Reported measurements

formula & method & unit cell \\
\hline
Ru0.93Ir0.07O2 (P42/mnm) & experiment & a = 4.48 Å, c = 3.105 Å \\
Ag3As0.075Sb0.925S3 (R3c, 299 K) & experiment & c = 8.725 Å \\
EuH2C2O6 (Amm2, 101 K) & experiment & a = 4.807 Å, b = 15.195 Å, c = 7.894 Å, 13.10 Å³ per atom \\
Li0.5Zn0.5Ge1.5Ga0.5N3 (Cmc21) & experiment & a = 9.528 Å, b = 5.523 Å, c = 5.129 Å \\